Experimental results

| composition | standard entropy [J/(mol K)], measured |
|---|---|
| MnH2Cl2O (Pnma, 298 K) | 179.5 |
| LiFeO2 (Fm-3m, 298.15 K) | 75.32 |
| BeF2 (P3121, 298.15 K) | 53.34 |
| ZrCl4 (P2/c, 298.15 K) | 181.6 |